Values from experiment

VPd3 (I4/mmm, polycrystal) was studied experimentally, and its transverse speed of sound equals 2.664 km/s. Al2O3 (R-3c, polycrystal, 298 K) was studied experimentally, and its transverse speed of sound equals 6.373 km/s. As measured, Cu2NiHf3S8 (Fd-3m, ceramic, 95% dense, thiospinel, 298 K) is found to have a transverse speed of sound of 2.009 km/s. Al2SiO4.58F1.42H0.58 (Pnma) was studied experimentally, and its transverse speed of sound equals 5.75 km/s.